Laboratory data

CoSb3 (Im-3, 293 K): Cubic lattice constant compressed by a pressure of 19.6 GPa at 293 K, down from 9.0206 A at 0.1 GPa in the same run (a second neon loading gave 8.6092 A at 19.6 GPa) | measured | value 8.5753 A
NiAs (P63/mmc, powder): Lattice constant c of the orthorhombic Cmc21 superstructure of NiAs at room temperature (the same axis as c of the hexagonal P63/mmc subcell) | measured | value 5.033 A
CoSi (P213): Nearest-neighbour Co-Ge bond length at room temperature with 5% of the Si in CoSi replaced by Ge; absolute length, +/-0.01 A, longer than the 2.33 A Co-Si bond of pure CoSi | measured | value 2.39 A
RbAlF4 (P4/mbm, powder): Lattice constant b of the orthorhombic Pmmn phase of RbAlF4 at very low temperature, far below the 282 K transition (four formula units per cell; corresponds to sqrt(2) times a of P4/mbm) | measured | value 7.2073 A
CaO (Fm-3m, powder, 295 K): Cd-O nearest-neighbour bond length around Cd in rocksalt CaO with 20% of the Ca replaced by Cd, at room temperature (shorter than half the lattice constant) | measured | value 2.38 A
ZnO (P63mc): Distance between the two hole-bearing oxygen neighbours of the neutral (spin 1) zinc vacancy, which relax outward from the vacancy | measured | value 3.75 A
ReB2 (P63/mmc, powder, 298 K): Lattice constant c under a quasi-hydrostatic pressure of 19.3 GPa at 25 degC (7.472 A at ambient pressure) | measured | value 7.385 A
ZrSi2 (Cmcm, film): Average Zr-Si bond length (ten nearest Si, ±0.01 Å) in a C49 film with 80% of the Zr replaced by Ti, (Ti0.8Zr0.2)Si2; shorter than the 2.80 Å measured in a pure ZrSi2 film in the same work | measured | value 2.74 A
LaNbO4 (C2/c): Length of the unique (twofold) monoclinic axis at 1.55 GPa hydrostatic pressure, down from 11.5227 A at room pressure | measured | value 11.451 A
MoP2 (Cmc21): Lattice constant c of MoP2 in the monoclinic C2/m structure (OsGe2-type, Z = 4, beta = 119.263 degrees) instead of the usual Cmc21; the value itself, not a difference | measured | value 7.4724 A
ZnGeN2 (Pna21, powder): Polar-axis lattice constant c of ZnGeN2 with mostly disordered Zn and Ge, grown at 758 C; unchanged within error from 5.193 A in fully ordered material grown at 914 C | measured | value 5.192 A
In2O3 (Ia-3): Lattice constant of bixbyite (In1-xGax)2O3 extrapolated to x = 1 by a linear fit to relaxed lattice constants measured for x = 0 to 0.18; it falls roughly linearly with Ga from about 10.117 Å in pure In2O3 | measured | value 9.365 A
LaAlO3 (Pm-3m): Lattice constant a of cubic LaAlO3 compressed to a hydrostatic pressure of 63.05 GPa | measured | value 3.5401 A
SrTiO3 (Pm-3m, polycrystal): Mn-O bond length around Mn4+ on the Ti site, with 2% of Ti replaced by Mn (the host's Ti-O bond is 1.953 A) | measured | value 1.902 A
NaMgF3 (Pnma, powder, 1049 K): Lattice constant of cubic Pm-3m NaMgF3 at 1049 K and ambient pressure, just above the transition from Pnma, which has no volume jump (60.557 A^3 per formula unit, against 241.445 A^3 per four in Pnma at 1033 K) | measured | value 3.927 A
NaS (P-62m): Lattice constant a of NaS in its P63/mmc form (β-Na2S2, Li2O2 type with S2 dumbbells along c, 4 NaS per cell). The P-62m form (α-Na2S2, 6 NaS per cell) has a = 7.629 Å in the same study | measured | value 4.494 A
LaSi2Ru3 (P6/mmm, polycrystal): Lattice constant a of LaRu3Si2 indexed in the hexagonal cell doubled along c relative to P6/mmm (space group given as P63/m or P63); the value itself, not a change | measured | value 5.68 A
ReB2 (P63/mmc, powder, 298 K): Lattice constant c under a quasi-hydrostatic pressure of 41.8 GPa at 25 degC, with some differential stress possible (7.472 A at ambient pressure) | measured | value 7.312 A
InP (F-43m): In-P nearest-neighbour bond length in In0.34Ga0.66P (66% of the In replaced by Ga), shortened from 2.531 A in pure InP | measured | value 2.506 A
BaTiO3 (P63/mmc, 6-layer polytype, powder): Shorter Fe-O bond length (to the corner-sharing oxygens) of Fe3+ on the face-sharing Ti(2) site in 6H BaTiO3 with 10% of Ti replaced by Fe, annealed at 1500 C | measured | value 1.89 A
SiO2 (P41212): Lattice constant c of alpha-cristobalite at 1.05 GPa hydrostatic pressure, shortened from 6.9223 A at ambient pressure | measured | value 6.7163 A
Ni3S4 (Fd-3m, powder, 295 K): Mean Ni-S bond length (+/-0.02 A, averaged over tetrahedral and octahedral Ni) in FeNi2S4, where Fe replaces one Ni in three of Ni3S4 on octahedral sites; it shortens as Fe content rises | measured | value 2.22 A
SiO2 (P3221): Lattice constant c of alpha-quartz under 61.4 kbar of hydrostatic compression; it shrinks from 5.4054 A at 1 atm | measured | value 5.2561 A
CdO (Fm-3m, powder, 295 K): Increase in the second-neighbour Cd-(Cd,Ca) distance in Cd1-xCaxO as the Ca fraction goes from x = 0 (3.3292 A) to x = 0.9 (3.3892 A); positive means longer | measured | value 0.06 A
GaAs (F-43m): Increase of the lattice-averaged cation-As spacing in Ga(1-x)In(x)As as the In fraction x goes from 0.01 to 0.99, linear in x as in Vegard's law (positive = longer with more In) | measured | value 0.17 A
MgB2 (P6/mmm, powder, 16 K): Mg-B bond length in the (0001) MgB2/AlB2 superlattice with one Mg plane alternating with one Al plane (n = 1, ordered MgAlB4), at 16 K | measured | value 2.471 A
SiO2 (P3221): Lattice constant a of alpha-quartz under 9.89 GPa of hydrostatic compression; it shrinks from 4.91296 A at ambient pressure | measured | value 4.6105 A
Mg2SiO4 (Pnma): Cubic lattice constant a of the spinel phase (ringwoodite, Fd-3m) of Mg2SiO4, recovered to ambient conditions | measured | value 8.0649 A
RbBr (Fm-3m): Nearest-neighbour Rb-Br distance (half the cubic lattice constant) in rocksalt RbBr compressed to its transition pressure of 4.51 kbar | measured | value 3.406 A
KrF2 (P42/mnm, 148 K): Lattice constant c of KrF2 in its low-temperature I4/mmm form (alpha-KrF2, Z = 2) instead of P42/mnm, at -125 degC | measured | value 6.489 A
Sr(FeAs)2 (I4/mmm, 250 K): Fe-As bond length at 250 K with 67% of the Sr in SrFe2As2 replaced by Ca, slightly shorter than the 2.3890 A of pure SrFe2As2 | measured | value 2.3855 A
KBe2BO3F2 (R-3c, powder, 295 K): Lattice constant c (hexagonal axes) of the R-3c phase under 10.2 GPa of hydrostatic (not uniaxial) pressure, down from 37.11 A at ambient pressure | measured | value 30.28 A